Mg3Sb2
Band gap: 0.82 eV

MgAl2S4
Band gap: 4.14 eV

Li2Mg2Ge2S6
Band gap: 3.18 eV

Cd0.45Mg0.55Se
Band gap: 2.82 eV